The gap of CaNi2As2 is 0 eV, as it is metallic.

As4S4 is a semiconductor whose gap is about 2.5 eV.

SrCu2As2 is metallic, so its gap is 0 eV.

Cd3As1.32P0.68 is a narrow-gap material. Its gap is approximately 0.23 eV.

The valence and conduction bands of FeAsS are separated by around 0.78 eV.

Take the gap of CoAs2 to be 0.35 eV.